Er₂Al₃Si₂ is a metal (E_g = 0 eV). W₃Si has an energy gap of 0 eV. It is a metal. Ag₂PbSiS₄ and Li₂BaSiSe₄ have energy gaps of 1.87 and 2.47 eV, respectively. Gadolinium disilicide (GdSi₂) has an energy gap of 0 eV. It is a metal. The valence and conduction bands of cadmium metasilicate are separated by approximately 5.1 eV.